InPS4's band gap is about 3.44 eV.

Another example is CuInS2, with a band gap of about 1.53 eV.

How wide is the band gap in In4Te3? It's 0.48 eV.

In2O3 is known to have a band gap of 2.8 eV.

The valence and conduction bands of Ba2InO3F are separated by 4.28 eV.

How wide is the band gap in Ga0.2In0.8Sb? It's around 0.23 eV.